NbS2 has no band gap: it is a metal.

The accepted value for the band gap of GeS0.46Se0.54 is 1.36 eV.

Mg(ScS2)2 is known to have a band gap of around 3.0 eV.

What is the band gap of Cu2CdSnS4? It is 1.38 eV.

The band gap in K2BaSnS4 amounts to around 3.09 eV.

Nb2SC is a metal, with no band gap.

The conduction band of C20H6F12N2S2 lies approximately 2.91 eV above its valence band.

It takes around 2.38 eV to lift an electron across the band gap of Ce4Si3S12.

What is the band gap of RuS1.95? It is around 1.36 eV.

The valence and conduction bands of Ag2CdGeS4 are separated by 2.32 eV.